Laboratory data

## AlHO2 (Pnma, powder)
Measured results
formation enthalpy: -1000 kJ/mol

## MgH6SO7 (Pbca, 298.15 K)
Measured results
formation enthalpy: -2210 kJ/mol

## LiAlH4 (P21/c)
Measured results
formation enthalpy: -119 kJ/mol

## K2UO4 (I4/mmm, 298.15 K)
Measured results
formation enthalpy: -1920 kJ/mol